Table 6. Band gap of some solids
Material	E_g (eV)
Gd₂CCl₂	0.39
CrCl₃	3.0
KCl	8.5
RbCl	8.29